Table 8. Band gap of some solids
Material	E_g (eV)
NiCl2	4.7
UNi2Si2	0
NiCr2O4	1.8
TlNi2S2	0
Ni(HO)2	3.5
LaNi2Cu3	0
NiAs	0
VNi2Al	0
K(NiS)2	0
Ni3Mn	0